The band gap in CsCuCe2S6 amounts to around 2.0 eV. CuIn5S8 exhibits a band gap of 1.3 eV. Copper indium disulfide exhibits a band gap of 1.53 eV. BiCuSeO is a semiconductor whose band gap is 0.8 eV. LaCu6 is a metallic conductor, and has no band gap. It takes approximately 0.89 eV to lift an electron across the band gap of BiCuOS0.5Se0.5.